{"formula": "MnPt (P4/mmm, by neutron diffraction, on a powder)", "source": "experimental", "direction of the moments": "along c"}
{"formula": "KCoF3 (Pm-3m)", "source": "experimental", "direction of the moments": "along [001]"}
{"formula": "HoRh6Ge4 (P-6m2, at 2 K, by magnetisation, on a single crystal)", "source": "experimental", "direction of the moments": "along c"}
{"formula": "RhSnU (P-62m, by Mössbauer spectroscopy)", "source": "experimental", "direction of the moments": "along c"}
{"formula": "Ca3Mn2O7 (Cmc21)", "source": "experimental", "direction of the moments": "along the 19.4 Å axis"}
{"formula": "CsCo2Se2 (I4/mmm, at 10 K, by neutron diffraction, on a single crystal)", "source": "experimental", "direction of the moments": "in the basal plane"}
{"formula": "CoF2 (P42/mnm)", "source": "experimental", "direction of the moments": "along c"}
{"formula": "Fe5SiB2 (I4/mcm, below 140 K, by Mössbauer spectroscopy)", "source": "experimental", "direction of the moments": "in the basal plane"}
{"formula": "Ca2CoSi2O7 (P-421m, at 2 K, by neutron diffraction, on a single crystal)", "source": "experimental", "direction of the moments": "along [100]"}
{"formula": "DyGa (Cmcm, at 3 K, by neutron diffraction)", "source": "experimental", "direction of the moments": "22° from the 4.07 Å axis towards the 4.30 Å axis"}
{"formula": "Sr2CuWO6 (I4/m, at 3 K, by neutron diffraction, on a powder)", "source": "experimental", "direction of the moments": "along a"}
{"formula": "CuAs2O4 (P42/mbc, at 1.85 K, by magnetometry, on a single crystal)", "source": "experimental", "direction of the moments": "in the basal plane"}
{"formula": "Tb2Sn2O7 (Fd-3m, two in and two out of each tetrahedron, at 0.1 K, by neutron diffraction, on a powder)", "source": "experimental", "direction of the moments": "about 13° from the local <111> axes"}
{"formula": "FePS3 (C2/m)", "source": "experimental", "direction of the moments": "perpendicular to the 5.9 Å and 10.3 Å axes"}
{"formula": "Cr3H6KO14S2 (R-3m, with a slight canting out of it, at 1.8 K, by neutron diffraction, on a deuterated powder)", "source": "experimental", "direction of the moments": "in the basal plane"}
{"formula": "TbCo2Ge2 (I4/mmm, of the Tb moments, by neutron diffraction, for Tb)", "source": "experimental", "direction of the moments": "along c"}
{"formula": "Ta2FeO6 (P42/mnm, with two perpendicular sets of spins, at 1.6 K, by magnetisation, on a single crystal)", "source": "experimental", "direction of the moments": "along ⟨110⟩ in the basal plane"}
{"formula": "CrSb2 (Pnnm, by neutron diffraction)", "source": "experimental", "direction of the moments": "in the plane of the 6.03 and 3.27 Å axes, about 28° from the 3.27 Å axis"}
{"formula": "CsMnBi (P4/nmm, at 8.5 K, by neutron diffraction, on a powder)", "source": "experimental", "direction of the moments": "along c"}
{"formula": "K2MnS2 (Ibam, turning in a cycloid, at 4 K, by neutron diffraction, on a single crystal)", "source": "experimental", "direction of the moments": "in the plane perpendicular to the 6.2 Å axis"}
{"formula": "Pr2Re3Si5 (P4/mnc, of the Pr moments, at 2 K, by magnetic susceptibility and magnetisation, on a single crystal, for Pr)", "source": "experimental", "direction of the moments": "along c"}
{"formula": "CeRuPO (P4/nmm, of the Ce moments, though the saturation moment is larger in the basal plane, at 2 K, from magnetisation curves, on a single crystal, for Ce)", "source": "experimental", "direction of the moments": "along c"}
{"formula": "PrMnSi (P4/nmm, in the orthorhombic phase below about 80 K, at 2 K, by neutron diffraction)", "source": "experimental", "direction of the moments": "in the basal plane"}
{"formula": "KFeO2 (Pbca, at 10 K, by neutron diffraction, on a powder)", "source": "experimental", "direction of the moments": "along the 11.2 Å axis"}